Measured properties

Q: What saturation moment per atom has been measured for DyMn6Sn6 (P6/mmm, powder, 4.2 K)?
A: 0.24 μB.

Q: What saturation moment per atom has been measured for GdV6Sn6 (P6/mmm, MgFe6Ge6-type hexagonal, 2 K)?
A: 0.54 μB.

Q: What saturation moment per atom has been measured for Mn0.64Fe0.36NiSi (Pnma, 5 K)?
A: 0.76 μB.

Q: What saturation moment per atom has been measured for LuInCo4 (F-43m, 5 K)?
A: 0.57 μB.

Task: give the experimental result for Co2Cr0.5Ti0.5Al (Pm-3m, 5 K).
Answer: saturation moment per atom 0.31 μB

Task: give the experimental result for Sc0.85Nb0.15Fe2 (P63/mmc, 4 K).
Answer: saturation moment per atom 0.82 μB

Q: What saturation moment per atom has been measured for Mn0.40Fe2.60O4 (Fd-3m, nanostructure, 5 K)?
A: 0.6 μB.

Task: give the experimental result for EuCuAs (P63/mmc, hexagonal Ni2In-type, 2 K).
Answer: saturation moment per atom 2.3 μB

Task: give the experimental result for GdRu2Si2 (I4/mmm, ThCr2Si2-type tetragonal, forced ferromagnetic, 5 K).
Answer: saturation moment per atom 1.4 μB

Task: give the experimental result for La2MnNiO6 (P21/c, powder, cation-ordered double perovskite, 5 K).
Answer: saturation moment per atom 0.45 μB

Task: give the experimental result for GdCo4Al (P6/mmm, 4 K).
Answer: saturation moment per atom 0.33 μB

Q: What saturation moment per atom has been measured for Eu2MgSi2O7 (P-421m, powder, 1.8 K)?
A: 1.1 μB.

Q: What saturation moment per atom has been measured for Zn0.09Fe2.91O4 (Fd-3m, 5 K)?
A: 0.58 μB.

Task: give the experimental result for Co1.1MnGa1.9 (F-43m, 5 K).
Answer: saturation moment per atom 0.17 μB

Q: What saturation moment per atom has been measured for Fe0.2Ni0.8 (Fm-3m)?
A: 1.1 μB.

Task: give the experimental result for NiGeRh2 (Fm-3m, 4.2 K).
Answer: saturation moment per atom 0.14 μB

Task: give the experimental result for UCoGa (P-62m, 1.8 K).
Answer: saturation moment per atom 0.19 μB

Task: give the experimental result for CuCr2Se4 (Fd-3m).
Answer: saturation moment per atom 0.72 μB

Q: What saturation moment per atom has been measured for Fe2.375V0.625Ge (Fm-3m, cubic L21 Heusler, 5 K)?
A: 0.56 μB.

Q: What saturation moment per atom has been measured for CeAgSb2 (P4/nmm, tetragonal ZrCuSi2 type, 2 K)?
A: 0.1 μB.

Q: What saturation moment per atom has been measured for Fe0.5Ni0.5 (Fm-3m)?
A: 1.6 μB.

Q: What saturation moment per atom has been measured for Fe0.69Mn0.31Al0.5B (Cmmm, 5 K)?
A: 0.28 μB.

Q: What saturation moment per atom has been measured for TbMn4Cr2Sn6 (P6/mmm, 4.2 K)?
A: 0.069 μB.

Task: give the experimental result for Co0.42Fe2.58O4 (Fd-3m, nanostructure, 5 K).
Answer: saturation moment per atom 0.48 μB

Q: What saturation moment per atom has been measured for EuCu1.82Sb2 (P4/nmm, along c, 1.8 K)?
A: 1.4 μB.

Q: What saturation moment per atom has been measured for Li2CoCl4 (Cmmm, powder, 2.5 K)?
A: 0.34 μB.

Task: give the experimental result for PuSi (Pnma).
Answer: saturation moment per atom 0.17 μB

Task: give the experimental result for UCoGe (Pnma, orthorhombic TiNiSi type, 0 K).
Answer: saturation moment per atom 0.02 μB

Task: give the experimental result for Fe1.6Co1.4Si (Fm-3m, 1.8 K).
Answer: saturation moment per atom 1.4 μB

Q: What saturation moment per atom has been measured for MnCo2Ge (Fm-3m, 5 K)?
A: 1.2 μB.

Task: give the experimental result for MnAuSn (F-43m).
Answer: saturation moment per atom 1.3 μB

Task: give the experimental result for UAsSe (P4/nmm, 4.2 K).
Answer: saturation moment per atom 0.43 μB